The conduction band of lithium magnesium germanate lies 5.47 eV above its valence band. In₂O₃(ZnO)₃ is characterized by a band gap of around 2.6 eV.